| Material | Energy gap (eV) |
|---|---|
| KHgAs | 0.14 |
| OsAsS | 1.3 |
| europium iron arsenide | 0 |
| niobium arsenide | 0 |
| cobalt diarsenide (CoAs2) | 0.35 |
| Nb3As | 0 |
| RbEuAsS3 | 2.0 |
| Ga2.25As0.75Se2.25 | 1.7 |
| cadmium tin arsenide (CdSnAs2) | 0.26 |
| Nb2AsC | 0 |